Band gap
- SrPd2Sb2: 0 eV
- antimony sulphoiodide (SbSI): 1.84 eV
- ScPdSb: 0.23 eV
- Ga0.917In0.083As0.079Sb0.921: 0.62 eV